What is the gap of BaCu₁₃? It has none, as it is a metal. For BaZnGeSe₄, the gap is approximately 2.46 eV.